Table 9. Bandgap of some solids
Material	Eg (eV)
Rb4Pb(PSe4)2	2.22
LaZn3P3	0.4
silver orthothiophosphate (Ag3PS4)	2.43
rhodium diphosphide (RhP2)	1.0